| Material | E_g (eV) |
|---|---|
| NbRh | 0 |
| BaNbO(IO3)5 | 3.64 |
| Nb3Pt | 0 |
| SrNb2V2O11 | 2.01 |